Table 8. Bandgap of some solids
Material	$E_g$ (eV)
PdPAs	0.45
Pd1.25Te2	0
Ca3Pd4Bi8	0
YbPd	0
GePdYb	0
LaAl3Pd2	0
PdSe	0.2
PdSn2	0
LaPd2As2	0
PdSc	0